AlCo (Pm-3m, polycrystal) was studied experimentally, and its melting point equals 1948 K.
Sr(NO3)2 (Pa-3) was studied experimentally, and its melting point equals 878 K.